How wide is the band gap in CsAu(IO3)4? It's 2.6 eV. The band gap is 4.4 eV in CaTa4O11, against 1.8 eV in Hg2Nb2O7. Li2SrTa2O7 exhibits a band gap of 3.9 eV. Ba3GeO is a semiconductor whose band gap is 0.58 eV. Sr2IrO4 is a semiconductor with a band gap of approximately 0.62 eV.